Be0.6Zn0.4O
Band gap: 5.01 eV

ZnHg3S2Cl4
Band gap: 2.65 eV

AuZn
Band gap: 0 eV

ZnBi12O20
Band gap: 2.69 eV

Li0.8Zn0.2Ge1.8Ga0.2N3
Band gap: 3.54 eV

K2Zn3S4
Band gap: 3.7 eV

SrZn2P2
Band gap: 1.7 eV

ZnMoO4
Band gap: 3.22 eV

RbZn4As3
Band gap: 0.58 eV

ZnSe
Band gap: 2.7 eV